OsB2
Gap: 0 eV

KSr4B3O9
Gap: 3.91 eV

Sr3B6Rh8
Gap: 0 eV

B2S3
Gap: 3.7 eV

Mn3B4
Gap: 0 eV

SrB6
Gap: 1.0 eV

Mo2NiB2
Gap: 0 eV

CeCo3B2
Gap: 0 eV

Cs3BAs2
Gap: 1.8 eV

B12Y
Gap: 0 eV